BaPt4Ge12 is a metallic conductor, and has no energy gap.

The energy gap of KEuGeS4 is 1.71 eV.

How wide is the energy gap in SrMnGe2O6? It's 3.39 eV.

GeFe2O4 is a semiconductor whose energy gap is 2.3 eV.